With an energy gap of around 3.54 eV, lithium orthothiostannate (Li₄SnS₄) is a wide-gap material. The energy gap of NaLiZnS₂ (3.41 eV) is narrower than that of Li₂SnTeO₆ (4.0 eV). Lithium bismuthide has a 0.7 eV energy gap.